Cr5Si3 has an energy gap of 0 eV. It is a metal.

Dichromium boride has no energy gap: it is a metal.

Consider silver chromium dioxide, which has an energy gap of about 1.68 eV.

CrPS4 (C2) possesses an energy gap of approximately 2.0 eV.

ZnCr2Se4 (E_g = 1.28 eV) is a semiconductor.

With an energy gap of approximately 2.5 eV, cobalt(II) chromite (CoCr2O4) is a semiconductor.